Table 1. Forbidden gap of some solids
Material	Eg (eV)
Pb2Se2O7	3.49
K2La2Ti3O10	3.6
La2CoIrO6	0.26
samarium copper oxide	1.2
UTeO	0
Ba2Mn2Sb2O	0.59